Reported measurements

| compound | value [meV per % Bi], experimental |
|---|---|
| InP (F-43m): Change in the direct band gap E0 of InP1-xBix per 1% of P atoms replaced by Bi, for x up to 0.034 (negative: the gap narrows as Bi is added) | -83 |
| InSb (F-43m, film, 83 K): Approximate decrease of the band gap (photoluminescence peak) of InSb per 1% of Sb atoms replaced by Bi, at 83 K, for 0.8-1.5% Bi measured by Rutherford backscattering (the authors' preferred estimate); positive means the gap narrows | 29 |